Al0.44In0.56P has a band gap of about 2.33 eV.

InGaS3 is a semiconductor. Its band gap is around 2.73 eV.

Gd2InSbO7 possesses a band gap of 2.9 eV.

TmIn3 is a metallic conductor, and has no band gap.